Table 6. Band gap of some solids
Material	E_g (eV)
Bi4ClI3O4	1.81
BiOI	1.79
Ce3I(SiS4)2	2.92
CuTeI	1.4
Cs2Sn2Br3I3	1.56
InI3 (P21/c)	2.71